For Bi4MoWO12, the forbidden gap is around 2.59 eV. Bi2BrIO2 possesses a forbidden gap of about 1.86 eV. Bi0.3Sb1.7Te3 possesses a forbidden gap of approximately 0.2 eV. The forbidden gap in bismuth selenide bromide (BiSeBr) amounts to 1.5 eV. Eg(Bi2InTaO7) = 2.81 eV. Consider Hg3Bi2S2Cl8, which has a forbidden gap of around 3.26 eV.